Experiments find that GdF3 (Pnma, film, 64 nm) has a static permittivity of 9.3.
Experiment gives BP (F-43m) a static permittivity of 11.
Experiments find that LaTiO3 (Pnma, in the basal plane) has a static permittivity of 20.
Experiments find that BaSnO3 (Pm-3m, perovskite) has a static permittivity of 17.
Experiment gives Dy3Al5O12 (Ia-3d) a static permittivity of 11.07.
Experiment gives KMgF3 (Pm-3m) a static permittivity of 5.39.
Experiment gives LiAl(SiO3)2 (C2/c, along b) a static permittivity of 8.463.
Experiments find that TbTiTaO6 (Pnma, 94% dense) has a static permittivity of 36.8.